SrLa2Ti3O10 exhibits a band gap of 3.14 eV. Another example is K0.5Bi0.5TiO3, with a band gap of around 3.01 eV. Ti has no band gap: it is a metal. Ti4O7 (Eg = 0.25 eV) is a narrow-gap material. Ti3Sb has no band gap: it is a metal. Take the band gap of La5Ti2AgS5O7 to be around 2.2 eV. The band gap of Gd2Ti2O7 is 3.5 eV. Another example is Na2Ti6O13, with a band gap of 3.5 eV. Ti3SiC2 is a metal (Eg = 0 eV). MgTi2O5 has a band gap of 3.6 eV.